Band gap
- Ba2ScTaO6: 4.66 eV
- magnesium metagermanate: 5.68 eV